What is the energy gap of TiIrSb? It is 2.4 eV.

Cs2TiBr2I4 is a semiconductor whose energy gap is 1.04 eV.

TiOsP is metallic, so its energy gap is 0 eV.

What is the energy gap of TiSnO3? It is 1.82 eV.

What is the energy gap of TiN? It has none, as it is a metal.

Nb0.875Ti0.125 is a metal, with no energy gap.